The band gap of AgBiSe2 (0.6 eV) is narrower than that of Cu3PS3Se (2.06 eV).

The conduction band of WSe2 lies about 1.2 eV above its valence band.

Cu2CdGeS1.6Se2.4 is a semiconductor. Its band gap is 1.61 eV.